PbIn₆Te₁₀
Band-gap energy: 1.08 eV

TaPdTe₅
Band-gap energy: 0 eV

tellurium
Band-gap energy: 0.33 eV

Pd1.25Te2
Band-gap energy: 0 eV

CuIn₅Te₈
Band-gap energy: 0.94 eV

tellurium(VI) oxide (TeO₃)
Band-gap energy: 3.25 eV